Na0.2K0.8AsSe2 is known to have a bandgap of 2.07 eV.

The valence and conduction bands of Na4SnS4 are separated by 3.25 eV.

What is the bandgap of K8Na3Tl13? It has none, as it is a metal.

How wide is the bandgap in Na2CaV4O12? It's around 2.92 eV.

Na8Sn2(Ge2S6)2 is a semiconductor. Its bandgap is 2.06 eV.

NaBi3O4Cl2 exhibits a bandgap of around 3.04 eV.